Values from experiment

[lab-measured] Na3Ca2BiO6 (Fddd, 294 K): unit cell = a = 6.7 Å, b = 9.63 Å, c = 19.95 Å, 13.4 Å³ per atom
[lab-measured] NbAs2 (C2): unit cell = 17.9 Å³ per atom
[lab-measured] SnPS3 (Pc, powder, 293 K): unit cell = b = 7.48 Å
[lab-measured] Ag3SbS3 (R3c): unit cell = a = 11.03 Å, c = 8.72 Å, 21.9 Å³ per atom